Take the band gap of Cs₅P₅Se₁₂ to be approximately 2.17 eV.

The accepted value for the band gap of BP is 2.0 eV.

Ni₂P has no band gap: it is a metal.

Nb₃P is metallic, so its band gap is 0 eV.

E_g(Sn₃PO₅F) = 3.62 eV.

With a band gap of 8.1 eV, AlPO₄ is an insulator.